{"formula": "CdH5C3N2Cl3 (C2/c, 173 K)", "source": "lab-measured", "unit cell": "14.0 Å³ per atom"}
{"formula": "K2Cr3O10 (P21/c)", "source": "lab-measured", "unit cell": "15.8 Å³ per atom"}